Consider NaNbO3, which has a band gap of 3.4 eV. NbMo6S8 has a band gap of 0 eV. It is a metal. CsCa2Nb3O10 is a wide-gap material. Its band gap is 3.65 eV. The band gap of Nb2InC is 0 eV, as it is metallic.